Experimental results

InSe (R3m, Hall, 295 K): Factor by which the room-temperature electron Hall mobility of Sn-doped InSe falls as quasi-hydrostatic pressure is raised beyond 12 kbar (towards about 40 kbar), after rising up to 12 kbar; upper end of the reported range of 3 to 5. The authors ascribe the fall to trapping of bulk electrons by a deep donor level, and Si-doped samples show no such strong fall | experimental | value 5 times lower